Consider K2Na2Sn3S8, which has a band gap of 2.38 eV.

Take the band gap of Ge0.825Sn0.175 to be 0.38 eV.

With a band gap of 2.06 eV, Cs2SnP2Se6 is a semiconductor.

What is the band gap of BaSnS2? It is approximately 2.4 eV.

With a band gap of approximately 1.41 eV, Sn3Se5S is a semiconductor.

The conduction band of Cs2SnI3.18Br2.82 lies about 1.52 eV above its valence band.